| Crystal | E_g (eV) |
|---|---|
| ruthenium monosilicide (RuSi) | 0.26 |
| TaGe0.5Si1.5 | 0 |
| CePd₂Si₂ | 0 |
| CeRu₃Si₂ | 0 |